UFe₂Ge₂ is a metal (E_g = 0 eV).

Cu₂FeSnS₄ (E_g = 1.5 eV) is a semiconductor.

For TlFeTe₂, E_g = 0.42 eV.

BaZr0.84Fe0.16O3 is a semiconductor. Its band gap is approximately 3.0 eV.

How wide is the band gap in Bi₂FeCrO₆? It's 1.5 eV.

FeCo is a metallic conductor, and has no band gap.

Another example is GaFeO₃, with a band gap of 2.7 eV.

LaFePO has no band gap: it is a metal.

The band gap of K₂Fe₄O₇ is 1.44 eV.

FeP₄ has a band gap of about 0.32 eV.